The valence and conduction bands of LaS0.254Se0.746F are separated by 2.28 eV. With a band gap of 10.59 eV, BaF₂ is an insulator. The conduction band of AlF₃ lies 11.0 eV above its valence band. It takes 2.23 eV to lift an electron across the band gap of LaFS0.11Se0.89. The valence and conduction bands of CsPbCO₃F are separated by about 4.15 eV. The band gap of BaSrInO₃F is 4.08 eV. The conduction band of AgF lies about 2.8 eV above its valence band. BaBrF is an insulator. Its band gap is about 8.3 eV. Take the band gap of CsF to be around 9.9 eV. The band gap of EuFBiS₂ is 0 eV, as it is metallic.